Q: What shear modulus has been measured for FePt (P4/mmm, 293 K)?
A: 90.5 GPa.

Task: give the experimental result for Ce (Fm-3m, polycrystal).
Answer: shear modulus 11.17 GPa

Task: give the experimental result for CaO (Fm-3m).
Answer: shear modulus 81 GPa

Task: give the experimental result for TiB2 (P6/mmm, 300 K).
Answer: shear modulus 262.6 GPa

Task: give the experimental result for ZnTiNi2Sb2 (F-43m).
Answer: shear modulus 47.3 GPa

Task: give the experimental result for ZrSiO4 (I41/amd, 295 K).
Answer: shear modulus 109.3 GPa

Q: What shear modulus has been measured for Ti2AlN (P63/mmc)?
A: 120 GPa.

Q: What shear modulus has been measured for Si (Fd-3m)?
A: 66.5 GPa.

Q: What shear modulus has been measured for LiH (Fm-3m, powder)?
A: 35.6 GPa.

Q: What shear modulus has been measured for Ti2SnC (P63/mmc)?
A: 83.9 GPa.

Q: What shear modulus has been measured for Ti3GeC2 (P63/mmc, 300 K)?
A: 135 GPa.

Task: give the experimental result for VFe (Pm-3m).
Answer: shear modulus 65.6 GPa

Task: give the experimental result for HfC0.967 (Fm-3m, 296 K).
Answer: shear modulus 195.3 GPa

Task: give the experimental result for V15Ni (Im-3m).
Answer: shear modulus 50.8 GPa

Task: give the experimental result for CaCO3 (R-3c).
Answer: shear modulus 32.8 GPa

Q: What shear modulus has been measured for PrPO4 (P21/c, polycrystal)?
A: 64 GPa.